Cs3AuP2Se8
Band gap: 2.24 eV

copper antimony diselenide (CuSbSe2)
Band gap: 1.1 eV